Nb3Sb is a metallic conductor, and has no gap.

For lanthanum antimonide, the gap is zero.

The accepted value for the gap of TmSbPd is approximately 0.09 eV.

For Mg3Sb1.1Bi0.9, E_g = 0.24 eV.

Cobalt triantimonide (CoSb3) has a gap of around 0.23 eV.

What is the gap of La4Sb3? It has none, as it is a metal.